The bandgap of RbTaGeS₅ is about 1.92 eV. RbZn₂BBr₂O₃ is known to have a bandgap of 5.79 eV. For RbHg, the bandgap is zero. RbTiPO₅ has a bandgap of 3.35 eV.